Values from experiment

[measured] AlGa(CuTe2)2 (I-42d): band gap = 1.4 eV
[measured] GaN0.982Sb0.018 (P63mc, film, diffuse reflectance): band gap = 2.1 eV
[measured] Ga0.995B0.005Se (R3m, UV-Vis absorption, 300 K): band gap = 2.0 eV
[measured] InGaP2 (F-43m, contactless electroreflectance, 300 K): band gap = 1.9 eV